Another example is Cs3Sb1.48Bi0.52Cl9, with a gap of around 2.83 eV.

CsNbWO₆ has a gap of 3.5 eV.

For CsPbBr1.5Cl1.5, Eg = 2.72 eV.

The gap in Cs3Sb1.7Bi0.3Cl9 amounts to 2.85 eV.

CsMgCl₃ has a gap of about 8.5 eV.

The gap of CsSn₂Br₅ is 3.3 eV.

For CsCdAuS₂, the gap is around 3.06 eV.

Going from Cs₃Sb to Cs₂LiYCl₆, the gap rises from 1.6 eV to 7.5 eV.

Cs₂Ga₂S₅ is known to have a gap of 2.91 eV.